| Crystal | Band-gap energy (eV) |
|---|---|
| SrCdSnS4 | 2.05 |
| CrSBr | 1.5 |
| SrTmCuS3 | 2.57 |
| Cu3BiS3 | 1.2 |
| NaYbS2 | 2.7 |
| Nb2CS2 | 0 |